Ga0.85In0.15Se and LiGaGe2Se6 have bandgaps of 1.89 and 2.64 eV, respectively. PbGa4S7 is characterized by a bandgap of approximately 3.08 eV. The conduction band of LiGaSiS4 lies 4.11 eV above its valence band. How wide is the bandgap in strontium gallate (SrGa2O4)? It's 4.7 eV. Another example is Ga2Se0.3Te2.7, with a bandgap of around 1.15 eV.